Take the bandgap of InSb2Se4Br to be approximately 1.35 eV.

Ga0.2In0.8Sb exhibits a bandgap of approximately 0.23 eV.

Another example is InSe, with a bandgap of about 1.25 eV.

Sr2InO3CuS's bandgap is 2.29 eV.

Eu3In2P4 is a semiconductor whose bandgap is around 0.5 eV.

Na2In2GeSe6 ($E_g$ = 2.47 eV) is a semiconductor.